With a band gap of 4.4 eV, CaTa4O11 is a wide-gap material. CaNi2As2 is metallic, so its band gap is 0 eV. Take the band gap of calcium difluoride (CaF2) to be 12.0 eV. The accepted value for the band gap of calcium dichloride (CaCl2) is around 10.5 eV. For monocalcium ferrite, Eg = 1.9 eV. Take the band gap of calcium iridate to be 0.34 eV. Sr2CaTeO6 has a 3.75 eV band gap. CaBi3 has no band gap: it is a metal. How wide is the band gap in ScCuCa0.05O2? It's approximately 3.93 eV. For Ca2CdP2, the band gap is 1.98 eV.